| Compound | Bandgap (eV) |
|---|---|
| K3Ta2AsS11 | 2.21 |
| GaAs | 1.42 |
| Ga0.938In0.062As0.059Sb0.941 | 0.64 |
| Eu(ZnAs)2 | 1.12 |